What is the band gap of PbSb? It has none, as it is a metal.

The valence and conduction bands of Pb₅Sb₈S₁₇ are separated by 1.5 eV.

GaAs0.5Sb0.5 is known to have a band gap of around 0.81 eV.

Consider Sr3.00N0.92O0.060Sb1.00, which has a band gap of around 1.15 eV.